ThGa4Co is a metal, with no band gap. The band gap in Li0.95Zn0.05Ge1.95Ga0.05N3 amounts to approximately 3.81 eV.